Table 6. Band-gap energy of some solids
Material	Eg (eV)
Ag₂SnSe₃	0.81
Si0.096Ge0.882Sn0.022	0.74